For Sr3MgSi2O8, $E_g$ = 5.96 eV.

The band gap is 2.96 eV in MgGa2Se4 (I-4), against 0.3 eV in Eu(MgBi)2.

CaMgZnN2 exhibits a band gap of 2.45 eV.